The valence and conduction bands of K₂ZnTe₂ are separated by approximately 3.0 eV.

The band gap in CuTeI amounts to 1.4 eV.